The bandgap is 2.96 eV for MgGa₂Se₄ (I-4), 0.95 eV for AgBiSeO, 1.45 eV for Ba₂As₂Se₅, 2.58 eV for Ba₃Sc₂Ag₂Se₂O₅, 0.95 eV for ZnCu1.6Ag0.4SnSe4, 0.6 eV for RhSe₂, 1.26 eV for CuInGeSe₄, 0.6 eV for AgBiSe₂, 1.35 eV for Hf₂Se₃S and 1.26 eV for La₂PbSe₄.